Values from experiment

| formula | unit cell, experimental |
|---|---|
| GdRuPO (P4/nmm, powder) | a = 3.979 Å, c = 7.974 Å |
| Ni2Ag3O4 (P63/mmc) | a = 2.933 Å, c = 28.313 Å, 11.72 Å³ per atom |
| Mn3As2O8 (P21/c, 296 K) | 13.09 Å³ per atom |
| CeNi4Ga (P6/mmm) | c = 4.075 Å |
| SrAgP (P63/mmc) | a = 4.409 Å |
| LaFeAsO (P4/nmm, tetragonal, 300 K) | a = 4.035 Å, c = 8.741 Å |
| SmGa2Se4 (Fddd, polycrystal) | a = 21.782 Å, b = 21.235 Å |
| C10H8Br2N2Zn (P-1, 172 K) | 12.79 Å³ per atom |